Experimental results

formula, source, value [K]
"Cr2Se3 (R-3, polycrystal): Antiferromagnetic ordering temperature, taken as the susceptibility maximum, of Cr-deficient Cr1.96Se3 (nominally 2% of Cr missing); one value is reported for it and for stoichiometric Cr2Se3, with no shift noted", measured, 50
"BaPbO3 (Imma, powder): Approximate temperature above which BaPbO3 (Imma at room temperature), on heating, becomes cubic Pm-3m, by a continuous transition from the intermediate tetragonal I4/mcm phase", measured, 673
"NaBr (Fm-3m): Critical (consolute) temperature of demixing of rock-salt (Na,Li)Br solid solutions: the top of the LiBr-NaBr solid miscibility gap, above which Li substitutes for Na in all proportions and below which the mixed crystal separates into Na-rich and Li-rich phases (positive mixing energy); from a thermodynamic fit to the gap boundary measured by X-ray diffraction", measured, 513
"SiNi (Pnma, polycrystal): Melting temperature of MnP-type NiSi at a pressure of 9.2 ± 1.7 GPa, pressure read after heating (±94 K; the source takes 1275 K at ambient pressure)", measured, 1452
"SrTiO3 (Pm-3m, powder): Approximate polar ordering temperature (tetragonal to orthorhombic, order assigned as ferrielectric) with 4% of the Sr replaced by Ca; undoped SrTiO3 stays paraelectric", measured, 34
"TmVO4 (I41/amd, 5 K): Adiabatic elastocaloric cooling (positive = temperature drop) from 5 K when a compressive uniaxial strain along [110] of about -0.27% is quickly relaxed by +0.18% (positive strain is tensile); it comes from the strain splitting of the Tm 4f ground doublet. Sample value from a heat-flow fit to the attached thermometer's 0.90 K response", measured, 2.36
K2SnCl6 (P4/mnc): Measured temperature of the transition from cubic Fm-3m (stable above) to tetragonal P4/mnc (stable below), measured, 262
"Rh (Fm-3m, polycrystal): Spin-glass freezing temperature of fcc Rh with 19.2 at.% of its atoms replaced by Fe (hump in the field-cooled magnetisation at 100 Oe)", measured, 59